What is the gap of LuNi4P2? It has none, as it is a metal. For PrLuSe3, the gap is 1.56 eV. LuRh2 has no gap: it is a metal. What is the gap of Ge10Ir4Lu5? It has none, as it is a metal. Take the gap of LuRhO3 to be 2.2 eV. With a gap of approximately 1.6 eV, lutetium nitride (LuN) is a semiconductor. Consider Lu0.5Ho0.5VO4, which has a gap of approximately 3.68 eV. Lu0.5Dy0.5VO4 is characterized by a gap of around 3.64 eV. The valence and conduction bands of Lu2SO2 are separated by approximately 4.48 eV. Lutetium dihydride (LuH2) is a metal, with no gap.